The band gap of LaSi is 0 eV, as it is metallic.

La2C2I2 is a metal, with no band gap.